composition, source, unit cell
"CsH (Fm-3m, powder, 300 K)", experimental, a = 6.39 Å
"ZrAlPd2 (Fm-3m, polycrystal)", experimental, a = 6.406 Å
"MnTl2As2S5 (Cmce, 293 K)", experimental, "a = 15.328 Å, b = 7.662 Å, c = 16.633 Å, 24.42 Å³ per atom"
"C12H14N2S6 (P-1, 150 K)", experimental, "a = 4.385 Å, b = 7.131 Å, c = 12.796 Å"
"C5H5NO3S (P21/c, 298 K)", experimental, a = 5.428 Å
"C2H9O8N5Cl2 (P-1, 100 K)", experimental, 9.91 Å³ per atom
"ZnSc2S4 (Fd-3m, powder)", experimental, a = 10.491 Å
GdCuSe2ClO6 (P-1), experimental, 15.25 Å³ per atom
Sr2TlCuO5.24 (P4/mmm), experimental, "a = 3.734 Å, c = 9.007 Å"
ZrNi (Cmcm), experimental, "a = 3.268 Å, c = 4.101 Å"
"Mn2GeO4 (Pnma, powder, olivine, Pnma setting, 300 K)", experimental, "a = 10.715 Å, b = 6.295 Å, c = 5.062 Å"
"Ho5Rh2In4 (Pbam, polycrystal, 295 K)", experimental, "a = 7.942 Å, b = 18.02 Å"
"Ca4GaNbO8 (P21/c, powder, B-site ordered oxygen-deficient perovskite, Ca4-type)", experimental, "a = 11.18 Å, b = 5.59 Å, c = 14.07 Å"
Pt0.986Mg0.014 (Fm-3m), experimental, a = 3.923 Å
"TlPd3 (I4/mmm, powder)", experimental, "a = 4.107 Å, c = 15.303 Å"
"Fe0.675Ni0.325 (Im-3m, 295 K)", experimental, a = 2.861 Å
NaCu3F7 (C2/c), experimental, "a = 12.124 Å, b = 7.344 Å, c = 6.924 Å"
"ErMnO3 (P63cm, polycrystal)", experimental, "a = 6.115 Å, c = 11.408 Å"
Bi1.6Sb0.4S3 (Pnma), experimental, a = 11.324 Å
KGdTe2 (R-3m), experimental, c = 24.433 Å
"Ag3F8 (P21/c, powder)", experimental, "a = 5.047 Å, b = 11.054 Å"
CeRhSi3 (I4mm), experimental, a = 4.269 Å
"Gd0.033Co4Sb12 (Im-3, doped, skutterudite, 300 K)", experimental, a = 9.043 Å
RbTcO4 (I41/a), experimental, "a = 5.762 Å, c = 13.543 Å"
Ba1.98Eu0.02SiO4 (Pnma), experimental, c = 10.204 Å
LaF3 (P-3c1), experimental, "a = 7.19 Å, c = 7.367 Å, 13.74 Å³ per atom"
"V0.4Nb1.6SC (P63/mmc, 293 K)", experimental, "a = 3.281 Å, c = 11.461 Å"
"NiH10C4N2Cl2O2 (P21/c, 150 K)", experimental, 11.57 Å³ per atom
TaNiGa (P63/mmc), experimental, c = 7.941 Å
"LaCo5 (P6/mmm, powder, 293 K)", experimental, "a = 5.109 Å, c = 3.967 Å"
"NaNiP3O9 (Pcca, 298 K)", experimental, "a = 13.734 Å, b = 10.543 Å, c = 9.83 Å, 12.71 Å³ per atom"
"LaRhSi3 (I4mm, powder, BaNiSn3-type tetragonal, 300 K)", experimental, "a = 4.269 Å, c = 9.836 Å"